The gap of RhZr2 is 0 eV, as it is metallic. For Ce5Rh4, the gap is zero. CeRhIn5 is metallic, so its gap is 0 eV. PrB2Rh2C has no gap: it is a metal.